Table 8. Gap of some solids
Material	Eg (eV)
KSnSb	0.54
Tl2SnHgSe4	1.26
Ga2Sn2S5	2.14
tin hexaselenohypodiphosphate	1.73